NiZr₂ is a metal, with no bandgap.

ZrSnS₃ is characterized by a bandgap of approximately 1.16 eV.

Zirconium ruthenium phosphide (ZrRuP) has a bandgap of 0 eV. It is a metal.

What is the bandgap of BaZr0.96Fe0.04O3? It is 3.4 eV.